Experimental results

PdS (P42/m, powder, tetragonal to unidentified high-pressure metallic phase, 300 K): onset of structural transition from tetragonal semiconductor to metallic high-pressure phase, on compression | lab-measured | value 19.5 GPa
TiSe2 (P-3m1, 1T, CDW to undistorted trigonal): critical pressure for suppression of charge-density-wave order | lab-measured | value 5.1 GPa
In2Te3 (F-43m, powder): Pressure at which In2Te3 transforms on compression from the cubic defect zinc-blende beta form (F-43m) to the layered rhombohedral Bi2Te3-type structure (R-3m); a positive pressure means that the cubic form is the stable one at ambient pressure | lab-measured | value 2 GPa
GaAs (F-43m): Pressure at which zinc blende GaAs is seen to transform, on compression, to GaAs-II (an orthorhombic distortion of rocksalt, not ideal rocksalt); an upstroke value, not the equilibrium pressure | lab-measured | value 16.6 GPa
MgCl2 (R-3m, powder, 295 K): Bulk modulus of the 1T (CdI2-type, P-3m1) phase that R-3m MgCl2 turns into above 0.7 GPa, referred to that onset pressure (±1.9 GPa, K' = 4.3). It is lower than the 38.5 ± 1.6 GPa (K' fixed at 4) fitted for the R-3m phase in the same work, but that rests on few points and the authors don't find the softening convincing | lab-measured | value 32.3 GPa
BaMg(CO3)2 (R-3c, 295 K): Hydrostatic pressure at which the trigonal alpha phase changes reversibly to the monoclinic gamma phase at room temperature, seen as a splitting of Raman modes between 2.2 and 2.6 GPa; uncertainty 0.2 GPa | lab-measured | value 2.4 GPa
LaH2 (Fm-3m, 200 K): Pressure at which fcc LaH2, compressed at 200 K, starts to disproportionate into hydrogen-poor LaH and hydrogen-rich LaH2+δ (approximate) | lab-measured | value 14 GPa
Li2IrO3 (Fddd, orthorhombic hyperhoneycomb to monoclinic dimerized, 300 K): Fddd to C2/c structural transition | lab-measured | value 4.1 GPa
Te (P3121): Pressure at which trigonal Te-I begins to turn into its first high-pressure phase on compression at room temperature, marked by the E(2) Raman mode switching from hardening to softening | lab-measured | value 4 GPa
C6H12 (P21/c, powder, 295 K): Approximate pressure at which cyclohexane was still monoclinic (P21/n) in a faster compression run at room temperature; beyond it the crystal became triclinic and stayed so on release to 3.5 GPa | lab-measured | value 8.4 GPa
CdCO3 (R-3c, powder, 295 K): Zero-pressure bulk modulus K0 from a second-order Birch-Murnaghan fit (K' fixed at 4) to cell volume against pressure over 0 to 7.6 GPa at room temperature; first of two runs, with V0 fixed at the recovered sample's value | lab-measured | value 97 GPa
TlBiS2 (R-3m, 295 K): Hydrostatic pressure (approximate) at which the A1g Raman frequency of rhombohedral TlBiS2 changes its slope against pressure at room temperature, with no change of structure; the A1g and Eg frequencies both rise monotonically up to about 4 GPa | lab-measured | value 1.8 GPa
Mn3Ge (P63/mmc, powder, 300 K): Approximate hydrostatic pressure at which the gradually canting triangular antiferromagnet becomes a collinear ferromagnet with moments along c, at 300 K | lab-measured | value 3.4 GPa
MgCl2 (P-3m1, powder): Pressure at which rhombohedral R-3m (CdCl2-type, alpha) MgCl2 begins to transform to the 1T P-3m1 (CdI2-type, beta) structure on compression at room temperature; 1T is the high-pressure phase, the two coexist over about 3 GPa, and the change reverses on release | lab-measured | value 0.7 GPa
Ti3Al (P63/mmc): Slope of the basal-plane stress against strain along [0001], tension positive, with the basal plane held fixed (elastic constant C13); positive means that a free basal plane contracts when c is stretched | lab-measured | value 62.6 GPa
V3O5 (C2/c): Approximate pressure at which the lattice constants of V3O5 show a discontinuity on compression at room temperature, the lattice rearrangement at the insulator-to-metal transition (P2/c to I2/c when driven by heating) | lab-measured | value 6.3 GPa